Sr₃Ti₂O₇
Band-gap energy: 3.2 eV

Sr₂WO₅
Band-gap energy: 4.0 eV

SrPb₃
Band-gap energy: 0 eV

SrHfO₃
Band-gap energy: 6.1 eV